The bandgap of Zr₂SeC is 0 eV, as it is metallic. What is the bandgap of C₂RhU₂? It has none, as it is a metal. Take the bandgap of C₇H₈N₂O₂ to be 2.49 eV. Take the bandgap of KSrCO₃F to be around 6.36 eV.